Ba2ZnS3 exhibits a band gap of about 3.18 eV. The valence and conduction bands of Ba3Lu4O9 are separated by 5.64 eV. BaSn2S5 is characterized by a band gap of about 2.35 eV. Ba2ScSbO6 is characterized by a band gap of 4.2 eV. Na2BaSnS4 is a wide-gap material whose band gap is around 3.27 eV. BaCu2Ge0.3Sn0.7Se4 is a semiconductor with a band gap of about 1.57 eV. BaHf0.365Zr0.635S3 is characterized by a band gap of approximately 1.89 eV. BaCu3InS4 has a wider band gap (2.02 eV) than barium manganese arsenide (BaMn2As2) (0.86 eV). The band gap of BaSbPt is 0 eV, as it is metallic.